Gap
- CaV2O4: 0.07 eV
- calcium iridate: 0.34 eV
- CaCe2S4: 2.15 eV
- rubidium calcium trifluoride: 10.9 eV